Hg(CNO)2
Gap: 4.4 eV

PrB2Rh2C
Gap: 0 eV

Na2FeH4C5(N2O)3
Gap: 2.45 eV

SnC2(SN)2
Gap: 3.37 eV